Laboratory data

Measurements on LaIr3B2 (P6/mmm, powder, 300 K) yield a unit cell of a = 5.546 Å, c = 3.115 Å.

Measurements on YbP (Fm-3m, rock salt (NaCl type), 300 K) yield a unit cell of a = 5.542 Å.

By experiment, one obtains for TlAgTeO3 (Iba2) a unit cell of a = 10.745 Å.

Measurements on YbFe2Zn18.6Cd1.4 (Fd-3m, doped, cubic CeCr2Al20-type, 300 K) yield a unit cell of a = 14.124 Å.

By experiment, one obtains for GaN0.999O0.001 (P63mc) a unit cell of c = 5.186 Å.

By experiment, one obtains for CoH12C4N5Cl3 (P21/c, 295 K) a unit cell of 11.31 Å³ per atom.

By experiment, one obtains for SrCuSb (P63/mmc) a unit cell of a = 4.52 Å, c = 8.81 Å.

Measurements on K2SO4 (Pnma) yield a unit cell of a = 7.476 Å, b = 5.763 Å, c = 10.071 Å, 15.50 Å³ per atom.